Tantalum nickel sulfide (Ta2NiS5) exhibits a band gap of around 0.27 eV.

The accepted value for the band gap of LiLaSiS4 is approximately 3.71 eV.

GaNb4S8 possesses a band gap of about 0.13 eV.

Another example is Pb3Sb8S15, with a band gap of approximately 1.6 eV.